Laboratory data

Q: What unit cell has been measured for WAs2 (C2/m)?
A: a = 9.079 Å, b = 3.318 Å, c = 7.692 Å.

Q: What unit cell has been measured for ZnH12C3S4N6O4 (Pca21)?
A: a = 11.062 Å, b = 7.726 Å, c = 15.558 Å, 11.08 Å³ per atom.

Task: give the experimental result for SnPSe3 (P21/c).
Answer: unit cell 25.23 Å³ per atom

Task: give the experimental result for V4Pb7O8F18 (P21/c, 100 K).
Answer: unit cell 13.87 Å³ per atom

Q: What unit cell has been measured for NiP4H18C2N2O15 (P-1)?
A: 8.62 Å³ per atom.

Task: give the experimental result for C22H32S4 (P-1, 293.2 K).
Answer: unit cell a = 6.477 Å, b = 14.667 Å, c = 6.14 Å

Task: give the experimental result for TmSi2Pt2 (I4/mmm).
Answer: unit cell a = 4.12 Å, c = 9.859 Å, 16.73 Å³ per atom

Task: give the experimental result for Cu1.96Zn0.99Ge0.28Si0.74Se4 (Pmn21, 295 K).
Answer: unit cell a = 7.84 Å, b = 6.75 Å, c = 6.464 Å